| Compound | Eg (eV) |
|---|---|
| SmHfO2N | 2.85 |
| Ni3CuN | 0 |
| LiSi2N3 | 6.4 |
| LaCo2AsN | 0 |
| C28H20F4N6 | 0.81 |
| Ba2N | 0 |